BaZr0.8Sn0.2O3
Bandgap: 4.5 eV

Ba3In2Cu2S2O5
Bandgap: 1.77 eV